Experimental results

As measured, Cr0.35Pt0.65Te2 (P-3m1, for Cr, 2 K) is found to have an ordered moment of 1.62 μB.
As measured, Sr2YRuO6 (P21/c, at a low temperature, for Ru) is found to have an ordered moment of 1.85 μB.
DyRh2Si2 (I4/mmm, give or take 1, below 52 K, by neutron diffraction, on a powder, for Dy) was studied experimentally, and its ordered moment equals 9.9 μB.
MnPt3 (Pm-3m, at 77 K, by neutron diffraction, for Pt) was studied experimentally, and its ordered moment equals 0.17 μB.
USn2 (Cmmm, powder, for U, 1.5 K) was studied experimentally, and its ordered moment equals 1.56 μB.
As measured, TbScSb (P4/nmm, powder, for Tb, 2 K) is found to have an ordered moment of 7.7 μB.
As measured, TbNi2B2C (I4/mmm, for Tb) is found to have an ordered moment of 7.8 μB.
Er2Si2O7 (C2/m, powder, C-type thortveitite, monoclinic, for Er, 0.32 K) was studied experimentally, and its ordered moment equals 6.61 μB.